Si6O3H6 possesses an energy gap of around 2.6 eV.

LiNb0.25Ta0.75O3 possesses an energy gap of 4.18 eV.